| Crystal | Bandgap (eV) |
|---|---|
| Ca5Al2Sb6 | 0.5 |
| Pb9Sb22S42 | 1.48 |
| BaMn2Sb2 | 0.41 |
| USbTe | 0 |